Sm₂CuO₄
Energy gap: 1.2 eV

SmZnAsO
Energy gap: 1.9 eV

SmFe₄P₁₂
Energy gap: 0 eV

Sm
Energy gap: 0 eV

Sm₂O₃
Energy gap: 5.0 eV

CuSm₃GeS₇
Energy gap: 2.29 eV

CsSmGeSe₄
Energy gap: 2.2 eV

SmFeO₃
Energy gap: 2.06 eV

CeNi₂Sn₂
Energy gap: 0 eV

SnS1.4Se0.6
Energy gap: 1.65 eV